PbHfO3 is a wide-gap material. Its band gap is around 3.4 eV. Li2Cd3(SeO3)4 has a 4.88 eV band gap. Another example is YAl3(BO3)4, with a band gap of around 7.5 eV. Ba2GdSbO6 possesses a band gap of 4.46 eV. The band gap of K2V3O8 is 0.5 eV. For Zn2BHO4, E_g = 5.33 eV.